LaTaO2N has a band gap of 1.9 eV.

Dimolybdenum nitride is a metal (Eg = 0 eV).

How wide is the band gap in lithium aluminum nitride (Li3AlN2)? It's approximately 4.4 eV.

Zn2PN3 is a wide-gap material whose band gap is 3.7 eV.